Reported measurements

NdTiTaO6 (Pnma, 95% dense) | measured | static permittivity 43
Ge3Pb5O11 (P3, along c, 298 K) | measured | static permittivity 40